Reported measurements

Ba3.5Ru(CN)3 (P63) was studied experimentally, and its highest zone-centre phonon equals 1592 cm⁻¹.
As measured, Er2Mn2O7 (Fd-3m, powder) is found to have a highest zone-centre phonon of 596 cm⁻¹.
Sr2Fe2O5 (Ima2, film, 100 nm, 295 K) was studied experimentally, and its highest zone-centre phonon equals 668 cm⁻¹.
As measured, CHN (Imm2, film, 120 K) is found to have a highest zone-centre phonon of 3136 cm⁻¹.
SnWO4 (P213) was studied experimentally, and its highest zone-centre phonon equals 955.8 cm⁻¹.
As measured, DyVO4 (I41/amd) is found to have a highest zone-centre phonon of 889 cm⁻¹.
S (C2/c, 183 K) was studied experimentally, and its highest zone-centre phonon equals 495 cm⁻¹.
C9H5F3MoO3 (P1) was studied experimentally, and its highest zone-centre phonon equals 3126 cm⁻¹.
WS1.53Se0.47 (P63/mmc, monolayer, monolayer TMD alloy) was studied experimentally, and its highest zone-centre phonon equals 415 cm⁻¹.
As measured, Sr2ZnSi2O7 (P-421m, powder) is found to have a highest zone-centre phonon of 1007 cm⁻¹.
Ge (Fd-3m, film, diamond) was studied experimentally, and its highest zone-centre phonon equals 299 cm⁻¹.
As measured, Li2SO4 (P21/c) is found to have a highest zone-centre phonon of 1194 cm⁻¹.
Ba2NiTeO6 (R-3m, powder) was studied experimentally, and its highest zone-centre phonon equals 750.7 cm⁻¹.
KCdAg3(CN)6 (P312, 295 K) was studied experimentally, and its highest zone-centre phonon equals 2167 cm⁻¹.
As measured, Ge (Fd-3m, diamond cubic, 300 K) is found to have a highest zone-centre phonon of 300.5 cm⁻¹.
As measured, P (Cmce, orthorhombic A17 black phosphorus) is found to have a highest zone-centre phonon of 467 cm⁻¹.